BaCu₃GaS₄
Energy gap: 2.2 eV

RbCuZrS₃
Energy gap: 1.44 eV